MnCoGe (P63/mmc, hexagonal Ni2In-type, for Co) | measured | ordered moment 0.4 μB
CeRu2Ge2 (I4/mmm, powder, for Ce, 1.5 K) | measured | ordered moment 1.98 μB
CaMn2Ge2 (I4/mmm, roughly, at 2 K, by neutron diffraction, for Mn) | measured | ordered moment 2.7 μB
BaYMn2O5 (P4/nmm, powder, for Mn) | measured | ordered moment 2.91 μB
NaOsO3 (Pnma, by neutrons and x-rays, for Os) | measured | ordered moment 1 μB
KMnAs (P4/nmm, powder, for Mn, 14 K) | measured | ordered moment 4.03 μB
Cr2Te3 (P-31c, the largest of three Cr sites, by neutron scattering, on a single crystal, for Cr) | measured | ordered moment 2.78 μB
Ta2NiO6 (P42/mnm, at 2 K, by neutron diffraction, on a powder, for Ni) | measured | ordered moment 1.93 μB
CaSr2Fe2O5Cu2Se2 (I4/mmm, for Fe, 5.6 K) | measured | ordered moment 3.376 μB
PrMg2 (Fd-3m, powder, for Pr) | measured | ordered moment 2 μB
Fe3Si (Fm-3m, for Fe) | measured | ordered moment 2.4 μB
As2PdO6 (P-31m, powder, for Pd, 5 K) | measured | ordered moment 1.92 μB
Fe3N (P6322, powder, for Fe, 4.2 K) | measured | ordered moment 2.2 μB
Sr2CuTeO6 (I4/m, at 1.5 K, by neutron diffraction, for Cu) | measured | ordered moment 0.69 μB
Sr4PrNd(FeO3)6 (C2/c, for Fe, 5 K) | measured | ordered moment 2.65 μB
Sr2Fe3Se2O3 (Pbam, powder, for Fe, 20 K) | measured | ordered moment 3.31 μB
Cr0.904Ta4S8 (P63/mmc, for Cr, 1.5 K) | measured | ordered moment 2.07 μB
CuMnO2 (C2/m, powder, for Mn, 4 K) | measured | ordered moment 3.03 μB
CeIn3 (Pm-3m, for Ce) | measured | ordered moment 0.6 μB
LaOFeAs (Cmme, powder, for Fe, 8 K) | measured | ordered moment 0.36 μB
EuMgSi (Pnma, powder, for Eu, 5.5 K) | measured | ordered moment 6.74 μB
BaCoS2 (P4/nmm, roughly, by neutron diffraction, on a powder, for Co) | measured | ordered moment 3 μB
NdCoAsO (P4/nmm, powder, tetragonal ZrCuSiAs-type (1111), for Co, 15 K) | measured | ordered moment 0.3 μB
NdNi2B2C (I4/mmm, powder, for Nd, 1.5 K) | measured | ordered moment 2.1 μB